Pb0.975Na0.025Se0.5S0.25Te0.25 is a narrow-gap material. Its band gap is 0.28 eV. What is the band gap of GaSe0.7Te0.3? It is 1.79 eV. Ba₂TeO has a band gap of about 2.93 eV. For Bi0.3Sb1.7Te3, the band gap is 0.2 eV. What is the band gap of tetraindium tritelluride (In₄Te₃)? It is approximately 0.48 eV. How wide is the band gap in MoH₂Te₂O₈? It's approximately 3.39 eV. The valence and conduction bands of In2Cu0.9AgTe4 are separated by approximately 0.89 eV. For chromium(II) telluride, the band gap is zero. For cobalt ditelluride (CoTe₂), the band gap is zero. The band gap of BaBiTe₃ is about 0.26 eV.